Table 5. Forbidden gap of some solids
Material	Eg (eV)
TlFeTe₂	0.42
TlInTe₂	0.86
TlCl	3.2
Tl₂O₃	1.4
PbTl₂	0
Tl₂In₂SeS₃	2.19